Table 6. Bandgap of some solids
Material	E_g (eV)
BaBrF	8.3
BaZr0.9999Bi0.0001O3	4.9
Ba3GeTeS4	2.5
BaCu2Ge0.3Sn0.7Se4	1.57
Ba2V2O7	3.09
BaAl2S4	4.1
Cu2BaSnSeS3	1.8
Cu2BaSnSe2S2	1.63
Ba2LaBiO6	1.6
BaZn2As2	0.23